ScP
Bandgap: 1.1 eV

Sc6FeTe2
Bandgap: 0 eV

LaScO3
Bandgap: 6.0 eV

ScGa3
Bandgap: 0 eV